Gap
- ScPdGe: 0 eV
- Cd12Ge17B8O58: 4.27 eV